YOF
Energy gap: 7.2 eV

SnB2O3F2
Energy gap: 5.1 eV